Consider Cu₃AsSe₄ (I-42m), which has a band gap of around 0.88 eV. The band gap in Cu₂ZnSnSe₄ amounts to around 1.0 eV. Cu0.59Ga0.575Ge0.42S2 exhibits a band gap of 2.41 eV. How wide is the band gap in CsCuPSe₃? It's 2.44 eV. The band gap of Ti0.96Cu0.04O2 is about 3.06 eV. Ca₃Cu₂O₄Cl₂ exhibits a band gap of around 1.4 eV.